The energy gap is 4.35 eV for LaNbO4 and 0 eV for Nb0.1Ti0.9.